ZnV2O6 is known to have a forbidden gap of 2.09 eV.

The accepted value for the forbidden gap of ZnTm2S4 is approximately 3.6 eV.

Zn3In2S6 is known to have a forbidden gap of 2.81 eV.

MnZn(GeN2)2 is characterized by a forbidden gap of about 2.6 eV.

What is the forbidden gap of Cu2ZnSnSe4? It is 1.0 eV.

CeZn has a forbidden gap of 0 eV. It is a metal.